Table 4. Band gap of some solids
Material	$E_g$ (eV)
Sc6OsTe2	0
ScNb(PbO3)2	3.2
copper scandium oxide (CuScO2)	3.5
AgInGeSe4	1.58
LGSe (LiGaSe2)	3.57
Pb0.94Ge0.06Se	0.28
K4Hf3Se14	2.02
PbTe0.55Se0.35S0.1	0.32
La3Se4Cl	1.75
tin selenohypodiphosphate	1.73